Take the forbidden gap of AgPbBiSe3 to be approximately 0.48 eV. Ca5Bi2(NH)2 (E_g = 0.94 eV) is a semiconductor. Another example is Bi3O4Cl, with a forbidden gap of about 2.8 eV. The valence and conduction bands of Cs3Sb1.86Bi0.14Cl9 are separated by about 2.88 eV. Bismuth titanate niobate (Bi3TiNbO9) has a wider forbidden gap (3.1 eV) than HgBi2S4 (1.41 eV). KBi3S5 is a semiconductor. Its forbidden gap is around 1.26 eV. E_g(Bi1.5Sb0.5YO4Cl) = 2.1 eV. The forbidden gap of LiMgBi (0.4 eV) is narrower than that of cesium sodium bismuth chloride (Cs2NaBiCl6) (3.42 eV).